Table 8. Energy gap of some solids
Material	Eg (eV)
Cu0.635Ga0.62Ge0.375S2	2.29
MgGeO₃	5.68
Ba₃Ir₄Ge₁₆	0
Cu₂BaGeS₄	2.49
Sr₃Ge₂O₄Se₃	2.96
GeS0.79Se0.21	1.49